Band gap
- rubidium molybdenyl iodate: 3.1 eV
- ScMo6S8: 0 eV
- Li2CuMo2O8: 1.54 eV
- disodium molybdate: 4.57 eV
- Mo6Te6I2: 0 eV
- In2Mo6Te6: 0 eV
- Rb3Na(MoO4)2: 4.84 eV
- Sr2ZnMoO6: 2.7 eV
- Be22Mo: 0 eV
- InSbMoO6: 2.9 eV